Another example is GaP0.8As0.2, with a band gap of 2.2 eV. The accepted value for the band gap of Ca2CdAs2 is 1.0 eV. The conduction band of Cs3BAs2 lies 1.8 eV above its valence band. Rhodium diarsenide is known to have a band gap of 1.15 eV.